compound & method & value [GPa] \\
\hline
GeTe (R3m): Pressure at which the rhombohedral phase turns face-centred cubic with 50% of the Te replaced by Se, up from 4.2 GPa in pure GeTe & experiment & 7.7 \\
V2O3 (R-3c, powder, 295 K): Pressure at which corundum-type V2O3 begins to transform to a monoclinic (C2/c) phase on compression at room temperature; the sluggish transition is complete at 50.3 GPa & experiment & 30.4 \\
Sr2IrO4 (I41/acd, powder, tetragonal I41/acd to orthorhombic Pbca, 300 K): I41/acd to Pbca, onset on compression & experiment & 40.6 \\
SmS (Fm-3m): Young's modulus along [110]: uniaxial stress along [110] per unit strain along [110], with the sides free, in the small-strain limit. Tensile stress and strain are positive & experiment & 77.22 \\
WN (P-6m2, powder): Resistance of the cell volume to hydrostatic pressure, as the zero-pressure bulk modulus K0 = -V dP/dV from volume compression of WC-type WN (positive: the volume shrinks as pressure rises; uncertainty 1 GPa) & experiment & 342 \\
Na3YCl6 (P21/c, powder): Uniaxial (non-hydrostatic) compressive pressure at which the R-3 phase first appears in monoclinic P21/c Na3YCl6 powder; hydrostatic pressure gives no transformation & experiment & 0.11 \\
Ce2RhIn8 (P4/mmm, powder, alternating CeRhIn5 and CeIn3 layers): antiferromagnetic to paramagnetic quantum critical point, extrapolated from NQR line broadening & experiment & 1.36 \\
Ce (Fm-3m, powder, 100 K): Pressure above which monoclinic C2/m alpha''-Ce appears from collapsed fcc alpha-Ce on compression at 100 K & experiment & 5.12 \\